GaFeO3 has a 2.7 eV band gap. $E_g$(Li2Cd3(SeO3)4) = 4.88 eV.